The energy gap in sodium metastannate amounts to about 4.2 eV. LaZnAsO (Eg = 1.5 eV) is a semiconductor. Silver(I) iodate has a 3.4 eV energy gap. The energy gap in Sr₂ZnGe₂OS₆ amounts to around 3.3 eV. Manganese(II) oxide is characterized by an energy gap of approximately 3.6 eV. Zn₃Pb₃TeV₂O₁₄ is known to have an energy gap of about 3.68 eV. For copper(II) tantalate (CuTa₂O₆), the energy gap is around 2.4 eV. Copper tungstate possesses an energy gap of 2.3 eV. Consider lanthanum rhodate (LaRhO₃), which has an energy gap of approximately 1.6 eV. What is the energy gap of GdV₂BiO₈? It is about 2.6 eV.